Measured properties

Experiments find that YbS (Fm-3m) has a band gap of 1.1 eV.
Experiment gives Tl4PbTe3 (I4/mcm, tetragonal, ellipsometry / UV-vis diffuse reflectance) a band gap of 0.2 eV.
Experiment gives Sr2Si5N8 (Pmn21, powder, orthorhombic, diffuse reflection spectroscopy) a band gap of 4.7 eV.
Experiments find that Li2B4O7 (I41cd, surface, (100) face, photoemission and inverse photoemission) has a band gap of 10.1 eV.
Experiments find that Ga1.2In0.8O3 (C2/m, beta-Ga2O3 type, monoclinic, diffuse reflectance, 300 K) has a band gap of 3.8 eV.
Experiments find that ZnIn2S4 (P63mc, nanostructure, hexagonal, UV-vis diffuse reflectance) has a band gap of 2.5 eV.
Experiment gives CeO2 (Fm-3m, nanostructure, diffuse reflectance) a band gap of 3.2 eV.
Experiments find that Bi5O7I (Ibca, powder, orthorhombic, UV-Vis diffuse reflectance) has a band gap of 3.3 eV.
Experiments find that YVO3 (Pnma, orthorhombic perovskite, G-type spin and C-type orbital order, reflectivity with Kramers-Kronig analysis, 10 K) has a band gap of 1.5 eV.
Experiments find that Ge0.946Sn0.054 (Fd-3m, diamond-type random alloy, photoluminescence, 20 K) has a band gap of 0.6 eV.
Experiments find that CaFeOS (P63mc, powder, polar hexagonal layered, CaZnOS type, diffuse reflectance UV-visible spectroscopy) has a band gap of 1.4 eV.
Experiments find that CeO2 (Fm-3m, film, UV-vis reflectance) has a band gap of 3.2 eV.
Experiments find that BaSrTi2O6 (Pm-3m, optical absorption edge) has a band gap of 3.5 eV.
Experiment gives Al0.28Ga0.72As (P63mc, photoluminescence peak, 2 K) a band gap of 1.7 eV.
Experiment gives MoTe2 (P63/mmc, ionic gate spectroscopy) a band gap of 0.8 eV.
Experiment gives Sr3Ti2O7 (I4/mmm, film, 53.9 nm, ellipsometry and reflectivity, in the basal plane) a band gap of 3.4 eV.
Experiments find that Al0.411Ga0.589As (F-43m, zinc blende, photoluminescence, 293 K) has a band gap of 1.9 eV.